Consider ZnAl2S4, which has a forbidden gap of approximately 3.42 eV.

The forbidden gap is 1.96 eV in HfS2, against 1.28 eV in Ba2FeBiS5.

The forbidden gap of Yb2S3 is about 2.38 eV.

For Sn2SbS1.8Se0.2I3, Eg = 1.6 eV.

The forbidden gap in InS amounts to 1.9 eV.

The valence and conduction bands of CuInS0.4Se1.6 are separated by 0.99 eV.

Tm2S3 is a semiconductor. Its forbidden gap is approximately 2.43 eV.

Another example is PdS2, with a forbidden gap of about 0.7 eV.

The valence and conduction bands of RuS1.90 are separated by 1.25 eV.